Cu2PbSiS4 is a semiconductor with a band gap of 1.69 eV. Another example is Mg3Al2Si3O12, with a band gap of approximately 8.7 eV. TiSi is a metal ($E_g$ = 0 eV). The band gap of Lu2SiO5 is 6.6 eV. NiSi is a metallic conductor, and has no band gap. Gd2SiO5 possesses a band gap of 5.95 eV. $E_g$(BaSiN2) = 4.1 eV. For CeCu2Si2, the band gap is zero. Consider FeSi4P4, which has a band gap of 1.18 eV. YbPd2Si2 is a metallic conductor, and has no band gap.